Values from experiment

compound	value (measured) [deg C]
ZnAg (Pm-3m): Critical temperature of second-order chemical ordering of Au and Ag on the noble-metal sublattice (CsCl-type B2 above, Heusler L21 below) in AgZn with half of the Ag atoms replaced by Au (AuAgZn2)	336.18